- Ir (Fm-3m, powder): Pressure derivative of the isothermal bulk modulus, dB/dP at zero pressure and room temperature, from a third-order Birch-Murnaghan fit up to 137 GPa in helium (B0 = 339 GPa; positive means stiffening under compression; uncertainty 0.1): value (measured) 5.3 GPa/GPa
- Mg2SiO4 (Pnma): Zero-pressure slope with hydrostatic pressure of forsterite's shear constant in the plane of the 4.76 A and 10.20 A axes (c66 in Pbnm, c55 in Pnma); positive means stiffening: value (measured) 2.16 GPa/GPa